As measured, TiO2 (P42/mnm, for the 2p3/2 line, counted from the valence band's top, by x-ray photoemission, on nanowires, for Ti) is found to have a core-level binding energy of 456.11 eV.
SnPt3 (Pm-3m, for the 3d5/2 line, counted from the Fermi level, by x-ray photoemission, on a single crystal, for Sn) was studied experimentally, and its core-level binding energy equals 485.3 eV.
GaPd (P213, for the 3d5/2 line, counted from the Fermi level, by x-ray photoemission, for Pd) was studied experimentally, and its core-level binding energy equals 336 eV.
GaN (P63mc, for the 1s line, counted from the valence band's top, by x-ray and ultraviolet photoemission, on a film, for N) was studied experimentally, and its core-level binding energy equals 395.4 eV.